CdO
Gap: 0.84 eV

GeFe2O4
Gap: 2.3 eV

Ba2Mn2Sb2O
Gap: 0.59 eV

YZnAsO
Gap: 1.9 eV

LaGaO3
Gap: 4.4 eV

ZnV2O6
Gap: 2.09 eV

Ba3Y4O9
Gap: 5.59 eV

Sr2TaInO6
Gap: 3.84 eV

Ga2O3 (β)
Gap: 4.85 eV

Ca3Ti2O7
Gap: 3.94 eV